| Material | Bandgap (eV) |
|---|---|
| NiMoO4 (C2/m) | 2.2 |
| Sr5Nb4O15 | 4.04 |
| LaNb3O9 | 3.22 |
| Zn(OH)F | 3.6 |
| Cu3TiO4 | 2.15 |
| SrCu2O2 | 3.3 |
| Sm2O3 | 5.0 |
| Pb2Ge(SeO3)4 | 4.1 |
| Ca2InSbO6 | 4.5 |
| ZrSiO4 | 6.5 |